LaYbS3
Bandgap: 1.6 eV

YbFe2Al10
Bandgap: 0 eV

YbMnO3
Bandgap: 1.35 eV

Pb3Yb
Bandgap: 0 eV

YbPd2Sn
Bandgap: 0 eV

ZnYb2S4
Bandgap: 2.5 eV